The valence and conduction bands of Tl4PbSe3 are separated by about 0.34 eV.

The accepted value for the band gap of CsCdCeSe3 is approximately 2.4 eV.